Barium tetratitanate (BaTi4O9) is characterized by a forbidden gap of 3.7 eV. What is the forbidden gap of Sr0.95La0.05TiO3? It is 3.02 eV.